Values from experiment

## (CH5N2)0.15Cs0.85PbI3 (Pnma, orthorhombic perovskite, (Pbnm setting)
Experimental results
unit cell: c = 12.78 Å

## Nd2Zr2O7 (Fd-3m, pyrochlore, 6 K)
Experimental results
unit cell: a = 10.66 Å

## LiScMo3O8 (P3m1, powder, hexagonal layered Mo3O8 type)
Experimental results
unit cell: a = 5.724 Å, c = 4.943 Å

## PbHf0.475Ti0.525Fe0.009O3 (P4mm)
Experimental results
unit cell: a = 4.017 Å, c = 4.098 Å

## C13H12O2 (C2/c, 293 K)
Experimental results
unit cell: 9.59 Å³ per atom

## C21H28N2O4 (C2/c, 295 K)
Experimental results
unit cell: a = 10.656 Å, b = 8.429 Å, c = 22.31 Å

## Al1.995Fe0.005SiO5 (Pnma, 296 K)
Experimental results
unit cell: c = 7.484 Å

## HoWClO4 (C2/m)
Experimental results
unit cell: a = 10.215 Å

## ZnGeN2 (Pna21, powder, ordered orthorhombic, wurtzite-derived)
Experimental results
unit cell: a = 6.45 Å, b = 5.462 Å, c = 5.193 Å

## Ce2IrIn8 (P4/mmm, powder)
Experimental results
unit cell: a = 4.701 Å, c = 12.2 Å

## SrSO4 (Pnma)
Experimental results
unit cell: a = 8.354 Å, b = 5.346 Å, c = 6.867 Å

## La2Co2AlC (Immm)
Experimental results
unit cell: a = 4.184 Å, b = 6.116 Å, c = 9.091 Å

## Ca2FeCuSeO3 (P4/nmm, powder, 300 K)
Experimental results
unit cell: a = 3.864 Å, c = 15.315 Å

## Sm2Co3Al9 (Cmcm, powder)
Experimental results
unit cell: c = 9.405 Å

## CsZnMnF6 (Fd-3m)
Experimental results
unit cell: a = 10.4 Å

## LaSiBO5 (P3121)
Experimental results
unit cell: a = 6.838 Å, c = 6.773 Å, 11.43 Å³ per atom